| composition | unit cell, measured |
|---|---|
| K2B3SbO8 (P21/c, 293 K) | 12.5 Å³ per atom |
| TiCl4 (P21/c, 150 K) | 29.6 Å³ per atom |
| CsPO2F2 (Pnma) | a = 8.44 Å, b = 6.8 Å, c = 8.06 Å, 19.3 Å³ per atom |
| C5H7NO2 (P-1, 100 K) | 8.9 Å³ per atom |